LaIrSi3 is a metal ($E_g$ = 0 eV). Ba8Al2IrO14 ($E_g$ = 0.7 eV) is a semiconductor.